{"formula": "CoS2 (Pa-3, film, 10 K): Saturation moment per Co (±0.05) at 10 K, field out of plane, of a (001)-textured CoS2 thin film made by sulfurizing 10 nm of Co metal (the source also calls the sulfide 10 nm thick, but reports no measurement of its thickness)", "source": "experimental", "value [muB per Co]": 0.92}